For SnCu₅, the band gap is zero. CsCe₂CuSe₄ is a semiconductor with a band gap of 1.55 eV. The accepted value for the band gap of C₂₂H₁₈NPCuI is approximately 2.3 eV. It takes about 3.17 eV to lift an electron across the band gap of CuAl0.75Ga0.25O2. The band gap of K₃Cu₃Th₂S₇ (2.49 eV) is narrower than that of NdCuO₂ (3.14 eV).